Fe2GeS4 is characterized by a band gap of around 1.36 eV.

What is the band gap of EuIr4In2Ge4? It is approximately 0.26 eV.

The valence and conduction bands of Eu2ZnGe2S6O are separated by approximately 2.35 eV.

FeGe is a metal, with no band gap.

Tl2GeS3 has a 2.3 eV band gap.

With a band gap of 2.25 eV, CuAlGeSe4 is a semiconductor.